Tc₃W₂ has no forbidden gap: it is a metal. OsW has no forbidden gap: it is a metal. Lithium ditungstate is a wide-gap material with a forbidden gap of around 4.03 eV. As₃W₂ is metallic, so its forbidden gap is 0 eV. Consider Li₂Co(WO₄)₂, which has a forbidden gap of 2.96 eV. CuBi(WO₄)₂ possesses a forbidden gap of 1.8 eV.